Band gap
- IrSb2: 0.98 eV
- IrSn2: 0 eV
- Ir2Sc: 0 eV
- iridium ditelluride (IrTe2): 0 eV